Measured properties

compound	value (measured) [at.% Au]
SnPd2 (Pnma, polycrystal): Upper bound on the Au content that orthorhombic Co2Si-type Pd2Sn takes into solid solution at 500 °C, as a share of all atoms	1.5